Table 4. Bandgap of some solids
Material	E_g (eV)
Mg₃Pb₃TeP₂O₁₄	4.96
Pb₂WO₅ (C2/m)	3.9
Pb3.0SBr1.2I2.8	2.26
PbFe0.5Nb0.5O3	2.67
CsPbBr2.7Cl0.3	2.36
lead dichloride (PbCl₂)	4.88